CsZn0.25W1.75O6 is a wide-gap material with a forbidden gap of 3.5 eV. The conduction band of CsSmGeSe4 lies 2.2 eV above its valence band.